C8H8FNO (Cc, 120 K) | experimental | unit cell 9.88 Å³ per atom
Cd0.896Zn0.104O (Fm-3m, film) | experimental | unit cell a = 4.651 Å
CuSO4 (Pnma) | experimental | unit cell a = 8.409 Å, b = 6.709 Å, c = 4.833 Å
NpIr2 (Fd-3m) | experimental | unit cell a = 7.483 Å, 17.46 Å³ per atom
Lu3.28Sc0.77Al11.95 (Pm-3m) | experimental | unit cell a = 4.143 Å
ZrFe2 (Fd-3m) | experimental | unit cell a = 7.087 Å, 14.83 Å³ per atom
Tb2Ge2O7 (P41212) | experimental | unit cell a = 6.855 Å, c = 12.471 Å, 13.32 Å³ per atom
MnH6C5O4 (R-3, 293 K) | experimental | unit cell a = 11.294 Å, c = 29.483 Å, 11.31 Å³ per atom
C4H4ClO3 (P21/c, 150 K) | experimental | unit cell 11.04 Å³ per atom
CsNiC3S3N3 (P21/c, 293 K) | experimental | unit cell 20.97 Å³ per atom
Li2ZnCl4 (Fd-3m) | experimental | unit cell a = 10.346 Å, 19.77 Å³ per atom
MnAlGe (P4/nmm) | experimental | unit cell c = 5.933 Å
CsSbClF3 (I-42m) | experimental | unit cell a = 9.92 Å, c = 11.606 Å, 23.79 Å³ per atom
H18C8N4O5 (C2, 122 K) | experimental | unit cell 8.28 Å³ per atom
DyCoSi (Pnma) | experimental | unit cell a = 6.866 Å, b = 4.158 Å, c = 7.086 Å, 16.86 Å³ per atom
MoSe2 (P63/mmc, 2H) | experimental | unit cell c = 12.93 Å
Mn3P (I-4, powder) | experimental | unit cell a = 9.181 Å, c = 4.568 Å
KCl0.85Br0.15 (Fm-3m) | experimental | unit cell a = 6.332 Å
CuC2N3 (Cmcm, powder, 293 K) | experimental | unit cell a = 3.563 Å, b = 6.111 Å, c = 15.259 Å
ZnO (Fm-3m, polycrystal) | experimental | unit cell a = 4.281 Å
C2H2O3N4 (P21/c, 100 K) | experimental | unit cell 10.20 Å³ per atom
Zr5Pt3 (P63/mcm, powder, hexagonal Mn5Si3-type, 300 K) | experimental | unit cell a = 8.182 Å, c = 5.384 Å
Nd0.6Sr1.4NiO4 (I4/mmm) | experimental | unit cell a = 3.806 Å, c = 12.253 Å
CaInPt (Pnma) | experimental | unit cell a = 7.28 Å, b = 4.372 Å, c = 8.356 Å, 22.16 Å³ per atom
CrReO4 (P42/mnm) | experimental | unit cell a = 4.657 Å, c = 2.867 Å
LaPb3 (Pm-3m) | experimental | unit cell a = 4.941 Å, 30.16 Å³ per atom
CuH5C2SIN (P31c, 296 K) | experimental | unit cell a = 11.79 Å, c = 8.151 Å, 14.87 Å³ per atom
RbCr4O8 (C2/m) | experimental | unit cell 11.02 Å³ per atom
PuClO (P4/nmm) | experimental | unit cell a = 4.012 Å, c = 6.792 Å, 18.22 Å³ per atom
C6H6BIO2 (P-1, 193 K) | experimental | unit cell a = 4.913 Å, b = 7.259 Å, c = 11.19 Å
Nd2P3H3O10 (C2/c, 100 K) | experimental | unit cell 12.83 Å³ per atom
RbOsF6 (R-3, powder) | experimental | unit cell c = 7.75 Å